## H13PbC4I3N2O (P21/c, 293 K)
Experimental results
unit cell: 14.76 Å³ per atom

## CdTe0.036S0.964 (F-43m)
Experimental results
unit cell: a = 5.862 Å

## V4GaSe8 (F-43m)
Experimental results
unit cell: a = 10.135 Å, 20.02 Å³ per atom

## Mn3.07Ge0.93 (P63/mmc)
Experimental results
unit cell: a = 5.332 Å, c = 4.306 Å